[measured] NaMnAs (P4/nmm, powder, 14 K): unit cell = c = 7.08 Å
[measured] CdCu2SnTe4 (I-42m): unit cell = a = 6.2 Å
[measured] C20H14CdO10 (P-1, 110 K): unit cell = 9.9 Å³ per atom
[measured] HfMo2 (Fd-3m): unit cell = a = 7.58 Å, 18.1 Å³ per atom
[measured] CdBiSe2I (C2/m, 293.15 K): unit cell = a = 13.66 Å
[measured] ErZnPO (R-3m): unit cell = c = 30.15 Å
[measured] Mg4As6Ir7 (Im-3m): unit cell = a = 8.08 Å, 15.5 Å³ per atom
[measured] Y2Mo4O15 (P21/c, 293 K): unit cell = 15.8 Å³ per atom
[measured] C18H8F6N2O2 (Iba2, 100 K): unit cell = b = 8.67 Å
[measured] GdCo2B2 (I4/mmm, powder): unit cell = a = 3.57 Å, c = 9.54 Å
[measured] YCuIn0.63Al0.37 (P-62m): unit cell = a = 7.34 Å
[measured] AsS (P21/c, 293 K): unit cell = 24.9 Å³ per atom